[experimental] Sr2CuO3 (Immm): Concentration of free paramagnetic moments (taken as 1 muB each, from the Curie term of the susceptibility) in Sr2CuO3 with 3.0% of Cu replaced by nonmagnetic Pd, up from 0.04% in the undoped crystal; attributed to the cut Cu chain fragments, not to Pd itself: value = 0.74 % of Cu sites (1 muB each)